| Compound | E_g (eV) |
|---|---|
| BiO2 | 2.0 |
| LiMn2O4 | 1.2 |